With a band gap of around 2.8 eV, SnPbO3 is a semiconductor.

What is the band gap of CsNdTa2O7? It is 4.4 eV.

E_g(SrHfO3) = 6.1 eV.

Consider CsTaWO6, which has a band gap of 3.5 eV.